Table 9. Band gap of some solids
Material	$E_g$ (eV)
CuIn₅S₈	1.3
Yb₃In₃Ge₂Au	0
Cs₂InAgBr₆	2.36
Ga0.2In1.8Se3	1.98